Q: What elastic constant C44 has been measured for Cu2O (Pn-3m, 4 K)?
A: 11 GPa.